For SrPb₃, the band gap is zero.

Pb0.88Ge0.12Se possesses a band gap of approximately 0.28 eV.

The band gap is 2.7 eV in Na₆Pb₃(PS₄)₄, against 1.88 eV in lead selenohypodiphosphate.

The band gap in PbTa₂V₂O₁₁ amounts to 2.24 eV.

PbBi₂Se₄ has a band gap of around 0.32 eV.

Sr0.25Pb1.75GeSe4 has a band gap of 1.45 eV.

Pb0.8Sn0.2S (E_g = 1.22 eV) is a semiconductor.

Ca₅MnPb₃ has a band gap of 0 eV. It is a metal.

It takes approximately 0.28 eV to lift an electron across the band gap of Pb0.91Ge0.09Se.